TiOBr exhibits a bandgap of 1.65 eV.

With a bandgap of approximately 4.03 eV, Cs2SnCl4.86Br1.14 is a wide-gap material.

Another example is Cs2SnCl5.6Br0.4, with a bandgap of 3.87 eV.

H4Pb3C4Br4O4 is a wide-gap material with a bandgap of 3.71 eV.